Bandgap
- Na2Cr3As3: 0 eV
- CrAsRh: 0 eV